{"formula": "Cs2SiP2 (Ibam)", "source": "experimental", "unit cell": "a = 7.462 Å, b = 14.127 Å, c = 6.196 Å, 32.66 Å³ per atom"}
{"formula": "CdH18C2S2N2O12 (P-1, 293 K)", "source": "experimental", "unit cell": "9.09 Å³ per atom"}
{"formula": "Fe0.3Co0.7 (Im-3m)", "source": "experimental", "unit cell": "a = 2.841 Å"}
{"formula": "BaCu2Ge2O7 (Pnma)", "source": "experimental", "unit cell": "a = 7.048 Å, b = 13.407 Å, c = 7.027 Å, 13.83 Å³ per atom"}
{"formula": "C8N8O5 (P212121, 293 K)", "source": "experimental", "unit cell": "a = 7.83 Å, b = 8.627 Å, c = 17.409 Å, 14.00 Å³ per atom"}
{"formula": "Ce2Ru4Mg17 (I-42m)", "source": "experimental", "unit cell": "a = 9.867 Å, c = 10.087 Å"}
{"formula": "Ni0.981Fe0.016Co0.004S (R3m)", "source": "experimental", "unit cell": "a = 9.607 Å, c = 3.143 Å"}
{"formula": "NdBRh3 (Pm-3m)", "source": "experimental", "unit cell": "a = 4.21 Å, 14.92 Å³ per atom"}
{"formula": "Al4C3 (R-3m)", "source": "experimental", "unit cell": "a = 3.338 Å, c = 24.989 Å"}
{"formula": "Zn2Mo3O8 (P63mc, 293 K)", "source": "experimental", "unit cell": "a = 5.784 Å, c = 9.9 Å, 11.03 Å³ per atom"}
{"formula": "Na5DyW4O16 (I41/a, 300 K)", "source": "experimental", "unit cell": "a = 11.456 Å, c = 11.357 Å, 14.33 Å³ per atom"}
{"formula": "Tb2O3 (C2/m, powder)", "source": "experimental", "unit cell": "a = 14.005 Å, b = 3.543 Å, c = 8.718 Å"}